BaBi₂Nb₂O₉
Band gap: 3.3 eV

Ba0.6Sr0.4TiO3
Band gap: 3.1 eV

BaZr0.999Bi0.001O3
Band gap: 4.9 eV

Ba₃GeS₅
Band gap: 3.0 eV

Ba1.724H2.447Cl
Band gap: 3.1 eV

BaPS₃
Band gap: 4.3 eV

LiBaF₃
Band gap: 9.8 eV

Ba₃Fe₂O₅Cu₂S₂
Band gap: 1.03 eV

BaPd(IO₃)₄
Band gap: 1.97 eV

BaFe₂Se₃
Band gap: 0.25 eV